Ca₂Cu₆P₅
Energy gap: 0 eV

SrZn₂P₂
Energy gap: 1.7 eV